| Material | $E_g$ (eV) |
|---|---|
| CsCuZrS₃ | 1.42 |
| potassium iron disulfide (KFeS₂) | 0.35 |
| Gd₄GaSbS₉ | 2.41 |
| CdHgC₄(SN)₄ | 3.27 |
| Ce₄Si₃S₁₂ | 2.38 |
| Na₂CuSbS₃ | 1.8 |